Laboratory data

composition	highest zone-centre phonon (experimental) [cm⁻¹]
SbSeI (Pnma, film)	207